Reported measurements

SrNi2P4 (Fddd, 90 K) | measured | unit cell a = 5.19 Å, b = 9.56 Å, c = 18.96 Å
K4Zr5O12 (P-3m1) | measured | unit cell a = 5.82 Å, c = 10.44 Å, 14.6 Å³ per atom